It takes about 6.6 eV to lift an electron across the band gap of Lu2SiO5.

Sc(IO3)3 is characterized by a band gap of around 4.52 eV.

How wide is the band gap in Y3Si5N9O? It's 4.0 eV.

What is the band gap of NiOOH? It is approximately 1.75 eV.

KZn2BO3Cl2 is characterized by a band gap of 6.39 eV.

The band gap of Ca2V2O7 is 2.67 eV.

What is the band gap of Fe(IO3)3? It is around 2.1 eV.

With a band gap of around 1.0 eV, YTiO3 is a semiconductor.

BaTi4O9 (E_g = 3.7 eV) is a wide-gap material.

For Zn2TiO4, the band gap is 3.44 eV.